The accepted value for the bandgap of EuC4O4 is 2.64 eV. KCdCO3F has a 5.11 eV bandgap.